{"formula": "Mn4Ta2O9 (P-3c1, polycrystal, 295 K)", "source": "measured", "highest zone-centre phonon [cm⁻¹]": 789}
{"formula": "GaAs (F-43m)", "source": "measured", "highest zone-centre phonon [cm⁻¹]": 268.2}
{"formula": "PbC2(SN)2 (C2/c, powder, 295 K)", "source": "measured", "highest zone-centre phonon [cm⁻¹]": 2034}
{"formula": "LiNH2 (I-4, powder, tetragonal lithium amide)", "source": "measured", "highest zone-centre phonon [cm⁻¹]": 3324}